Forbidden gap
- RbI: 6.1 eV
- Rb7NbAs4: 1.8 eV
- Rb2Cr3As3: 0 eV
- Rb3Ti3P5O20: 3.54 eV